LuBi is a metal (E_g = 0 eV). The band gap of Ir3Lu is 0 eV, as it is metallic. For LuN, the band gap is 1.6 eV. The band gap of LuH2 is 0 eV, as it is metallic. Consider Lu2SO2, which has a band gap of around 4.48 eV. It takes 5.5 eV to lift an electron across the band gap of Lu2O3.